BaHgSnS4 is a semiconductor. Its band gap is approximately 2.77 eV.

For Li2ZnSiS4, the band gap is 3.9 eV.

The band gap of LaYbS3 is 1.6 eV.

The valence and conduction bands of Sr18Ge9O5S31 are separated by 3.61 eV.

Take the band gap of HgSO4 to be 4.13 eV.

For TaCuS3, Eg = 1.24 eV.